TiSi is a metal ($E_g$ = 0 eV).

CePtSi2 has a band gap of 0 eV. It is a metal.

The band gap of Cu2BaSiSe4 is around 2.62 eV.

For Cu2ZnSn0.8Si0.2Se4, $E_g$ = 1.3 eV.

ReSi2 has a band gap of about 0.13 eV.

BaSiN2 has a band gap of about 4.1 eV.

The valence and conduction bands of Sr3MgSi2O8 are separated by about 5.96 eV.

Mn3Si has a band gap of 0 eV. It is a metal.

Fe2SiSe4 exhibits a band gap of around 0.66 eV.

Cr3Si is metallic, so its band gap is 0 eV.